Magnesium molybdate's bandgap is around 4.97 eV.

Consider Ni2Mo3O8, which has a bandgap of about 1.7 eV.